Gap
- Ce2S3: 2.0 eV
- Ce2Ni3Si5: 0 eV